Table 6. Bandgap of some solids
Material	Eg (eV)
Bi12O15Cl6	2.54
Pb4(BO3)2SO4	3.65
Li2WO4	4.1
YbMnO3	1.35
Ba3Sc1.5In0.5O5Cu2S2	2.8
KVO3	3.1
Sr2Nb2O7	3.9
Bi2TeO5	3.21
Ag2ZrF2(SeO3)2	3.12
Cr2O3	3.4